| Material | Energy gap (eV) |
|---|---|
| lanthanum hafnium oxynitride (LaHfO2N) | 3.35 |
| Pd2HfIn | 0 |
| hafnium disulfide (HfS2) | 1.96 |
| Hf2Se3S | 1.35 |
| HfS1.6Se0.4 | 1.73 |
| CoHf2 | 0 |